Band gap
- LaPd2As2: 0 eV
- Tl2Sn(AsS3)2: 1.68 eV
- Ag3AsS3: 2.0 eV
- Ga0.917In0.083As0.079Sb0.921: 0.62 eV